LaPtBN is a metal, with no forbidden gap. The valence and conduction bands of La2MnNiO6 are separated by 1.4 eV. The forbidden gap of LaRh3Si2 is 0 eV, as it is metallic. With a forbidden gap of approximately 5.3 eV, lanthanum tribromide is an insulator. LaRu2As2 has a forbidden gap of 0 eV. It is a metal. La2CuSbS5 is characterized by a forbidden gap of 2.06 eV. Lanthanum niobate is characterized by a forbidden gap of around 4.35 eV. Lanthanum digermanide has a forbidden gap of 0 eV. It is a metal. The forbidden gap is 2.79 eV in LaBi2ClO4, against 2.39 eV in La2CrO6.